Table 1. Band gap of some solids
Material	$E_g$ (eV)
SrSe	3.81
HfSe3	1.02